Measured properties

According to lab measurements, HoSi2Ru2 (I4/mmm) has a unit cell of a = 4.148 Å, c = 9.516 Å, 16.37 Å³ per atom. According to lab measurements, TlBO2 (P41) has a unit cell of a = 7.38 Å, c = 9.35 Å, 15.91 Å³ per atom. In the laboratory, PdS (P42/m, powder, 295 K) shows a unit cell of a = 6.441 Å, c = 6.619 Å. According to lab measurements, MnP4H24C6N2O14 (P-1, 293 K) has a unit cell of 8.90 Å³ per atom. According to lab measurements, HfRhSn (P-62c) has a unit cell of a = 7.32 Å, c = 7.148 Å. According to lab measurements, LiNbGeO5 (Pnma) has a unit cell of a = 7.75 Å, b = 6.713 Å, c = 7.522 Å. In the laboratory, Ho2Ni2Sn (P4/mbm) shows a unit cell of c = 3.667 Å. In the laboratory, RbNbAsClO5 (P4/n) shows a unit cell of a = 6.66 Å, c = 7.68 Å. According to lab measurements, NaH0.5F0.5 (Fm-3m, 300 K) has a unit cell of a = 4.739 Å. According to lab measurements, HfNi1.009Sn (F-43m) has a unit cell of a = 6.08 Å. According to lab measurements, CdSe (P63mc) has a unit cell of a = 4.299 Å, c = 7.01 Å, 28.05 Å³ per atom. In the laboratory, K3Al2As3 (P21/m, 293 K) shows a unit cell of 27.73 Å³ per atom.